Strontium monoselenide (SrSe) is a wide-gap material. Its band gap is 3.81 eV. With a band gap of 3.1 eV, SrY₂S₄ is a wide-gap material. Sr₅Ta₄O₁₅ exhibits a band gap of around 4.75 eV. K₂SrTa₂O₇'s band gap is about 3.8 eV.